When C8H20Cu2I2N4S4 (P-1, 296 K) is measured, the unit cell is a = 7.429 Å, b = 8.076 Å, c = 9.614 Å.
When Nb7.23Ni5.77 (R-3m) is measured, the unit cell is c = 27.1 Å.
Researchers measured CePd1.5Al5.5 (P4/mmm, 120 K) and found that its unit cell is a = 4.23 Å, c = 8.075 Å.
When Na2LiBe2F7 (P-421m) is measured, the unit cell is a = 7.593 Å, c = 4.841 Å, 11.63 Å³ per atom.